NbCu3Se4 (P-43m, powder, optical absorption) | experimental | band gap 2.14 eV
In2FeS4 (Fd-3m, optical transmission, 300 K) | experimental | band gap 1.38 eV
PbI2 (P63mc, film, differential reflectance) | experimental | band gap 2.39 eV
CuInSe0.5S1.5 (I-42d, optical transmission, 295 K) | experimental | band gap 1.33 eV
GaSe (P63/mmc, photoluminescence peak, 295 K) | experimental | band gap 2.01 eV
Cu3NbSe4 (P-43m, powder, diffuse reflectance edge) | experimental | band gap 2.17 eV
Ga2Se1.2Te1.8 (F-43m, optical absorption edge) | experimental | band gap 1.3 eV
SbSI (Pna21, ferroelectric orthorhombic Pna21, optical absorption (earlier work), 80 K) | experimental | band gap 2.0 eV
FeCuO2 (R-3m, optical) | experimental | band gap 1.15 eV
In0.16Ga0.84As (F-43m, photoreflectance, 0 K) | experimental | band gap 1.29 eV
InGaZnO4 (R-3m, powder, optical gap) | experimental | band gap 3.27 eV
Sr3.00N0.92O0.060Sb1.00 (Pm-3m, diffuse reflectance) | experimental | band gap 1.15 eV
Zn0.95Fe0.05O (P63mc, optical transmittance) | experimental | band gap 3.31 eV
PbBiO2I (I4/mmm, optical absorption edge) | experimental | band gap 2.39 eV
Fe1.4Ga0.6O3 (R-3c, UV-visible absorption) | experimental | band gap 2.46 eV
PbGa2S4 (Fddd, optical absorption, 300 K) | experimental | band gap 2.85 eV
SrTaO2N (I4/mcm, powder, tetragonal perovskite, diffuse reflectance) | experimental | band gap 2.1 eV
In3As2P (F-43m, transmission edge and photoluminescence, 0 K) | experimental | band gap 0.7 eV
ZrSe2 (P-3m1, film, 1 layer, ARPES, 300 K) | experimental | band gap 1.1 eV
MgTi2O5 (Cmcm, nanostructure, UV-vis absorption edge onset) | experimental | band gap 3.45 eV
Ni0.994Nb0.006O (R-3m, film, optical transmittance) | experimental | band gap 3.7 eV
HfTe5 (Cmcm, Arrhenius fit of resistivity) | experimental | band gap 0.03 eV
BiSeBr (Pnma, experimental value quoted from Springer Materials) | experimental | band gap 1.5 eV
CdS (P63mc) | experimental | band gap 2.5 eV